Measured properties

BN (P-6m2, film, 1 layer, deep-UV reflectance and photoluminescence, 10 K) | measured | optical gap 6.1 eV
Zn0.971Al0.029O (P63mc, doped, hexagonal wurtzite, UV-Vis transmittance) | measured | optical gap 3.4 eV
SnO2 (P42/mnm, film, optical absorption) | measured | optical gap 3.89 eV
NaF (Fm-3m) | measured | optical gap 10.71 eV
ZnO (P63mc, film, band-to-band photoluminescence) | measured | optical gap 3.21 eV
SnO1.937Cl0.063 (P42/mnm, film, UV-vis) | measured | optical gap 3.8 eV
Sn0.908Ni0.092O2 (P42/mnm, nanostructure, UV-visible absorbance of a dispersion in ethanol) | measured | optical gap 4.11 eV
Cd0.96Ga0.04O (Fm-3m, film, optical absorption) | measured | optical gap 2.63 eV
C22H14 (P-1, lowest singlet exciton) | measured | optical gap 1.9 eV
Zn3N2 (Ia-3, optical transmission) | measured | optical gap 1.25 eV
AgGaO2 (R-3m, powder, optical onset) | measured | optical gap 2.4 eV